composition, source, value [MHz]
"LaGaO3 (R-3c, 438 K): Axial zero-field splitting parameter b20 (term b20*O20/3, z along the threefold axis) of the S = 7/2 spin of trace Gd3+ on the La site of rhombohedral LaGaO3 at 438 K; the magnitude is measured, the negative sign is inferred from a superposition model", lab-measured, -3544